Bandgap
- Ba3Sc1.5In0.5O5Cu2S2: 2.8 eV
- Ba2As1.25Bi0.75Se5: 1.37 eV